Measured properties

## Sr(RuO3)2 (P-31m, Ru L3 RIXS, 10 K)
Experimental results
band gap: 0.4 eV

## Cu2GeS0.6Se2.4 (Imm2, quantum-efficiency edge, 295 K)
Experimental results
band gap: 1.07 eV

## K0.8Fe1.6Se2 (I4/m, sqrt5 x sqrt5 x 1 Fe-vacancy-ordered antiferromagnetic phase, STM and infrared spectroscopy (quoted))
Experimental results
band gap: 0.5 eV

## Dy0.5Bi0.5VO4 (I41/amd, UV-visible diffuse reflectance)
Experimental results
band gap: 2.76 eV

## Rb2LiVO4 (Cmc21, powder, orthorhombic Cmc21, UV-vis-NIR diffuse reflectance)
Experimental results
band gap: 3.8 eV

## AgAlS2 (I-42d, room-temperature gap)
Experimental results
band gap: 3.13 eV

## In0.37Ga0.63P (F-43m, hydrostatic-pressure experiments on forward-biased diodes, 300 K)
Experimental results
band gap: 2.17 eV

## Sr2ZnGe2S6O (P-421m, optical)
Experimental results
band gap: 3.73 eV

## Hf0.995Fe0.005S2 (P-3m1, optical absorption edge, 295 K)
Experimental results
band gap: 2.08 eV

## Ga0.8In1.2Se3 (P61, position of the exponential absorption edge (optical pseudogap), in the basal plane, 295 K)
Experimental results
band gap: 2.19 eV

## CuInSe0.5S1.5 (I-42d, optical transmission, 295 K)
Experimental results
band gap: 1.33 eV

## CuGa0.21In0.79Se2 (I-42d, absorption edge from reflectance and transmittance)
Experimental results
band gap: 1.14 eV

## Zn3N2 (Ia-3, film, optical gaps extrapolated to remove the Moss-Burstein shift)
Experimental results
band gap: 0.99 eV

## InSb0.103P0.897 (F-43m, optical absorption (Reihlen 1990 data, 10 K)
Experimental results
band gap: 1.14 eV

## YVSe2O8 (Aem2, powder, UV-vis diffuse reflectance)
Experimental results
band gap: 2.7 eV

## TbMn2O5 (Pbam, orthorhombic RMn2O5 type, optical spectroscopy)
Experimental results
band gap: 1.4 eV